{"formula": "Cu3BiS3 (P212121, film)", "source": "experimental", "ionisation energy [eV]": 5}
{"formula": "Se (P3121, film)", "source": "experimental", "ionisation energy [eV]": 5.8}
{"formula": "ZnTe (F-43m, (110) face)", "source": "experimental", "ionisation energy [eV]": 5.8}
{"formula": "C42H28 (P-1, film, 25 nm)", "source": "experimental", "ionisation energy [eV]": 5.4}
{"formula": "TiO2 (I41/amd, (101) face)", "source": "experimental", "ionisation energy [eV]": 8.1}
{"formula": "CH6NSnCl3 (Pc, film)", "source": "experimental", "ionisation energy [eV]": 6.8}
{"formula": "PbTiO3 (P4mm, surface, (001) face, tetragonal perovskite)", "source": "experimental", "ionisation energy [eV]": 6.2}
{"formula": "SnO2 (P42/mnm, film)", "source": "experimental", "ionisation energy [eV]": 8.2}